What is the bandgap of CeIrGe3? It has none, as it is a metal.

Cerium disilicide (CeSi2) is a metal (Eg = 0 eV).

The bandgap in CeTmS3 amounts to 1.3 eV.

The bandgap of CePd2Al3 is 0 eV, as it is metallic.

What is the bandgap of CeRh3C? It has none, as it is a metal.

For dicerium tricarbide (Ce2C3), the bandgap is zero.